Laboratory data

## CaO (Fm-3m, with the zero-point motion left in, extrapolated to 0 K, from enthalpies of formation and atomisation)
Measured results
cohesive energy: 5.47 eV per atom

## Mo (Im-3m, with the zero-point energy taken out)
Measured results
cohesive energy: 6.84 eV per atom